Table 9. Bandgap of some solids
Material	E_g (eV)
CsSnI2Br	1.4
K2CdSnS4	2.2
SnS1.4Se0.6	1.65
Ca3Rh4Sn13	0
RbSnAsS5	2.07
La3Rh4Sn13	0
PbSnS2	1.05
Sr2SnS5	2.38
SnS0.3Se0.7	0.91
CsSnBr2.01Cl0.99	2.1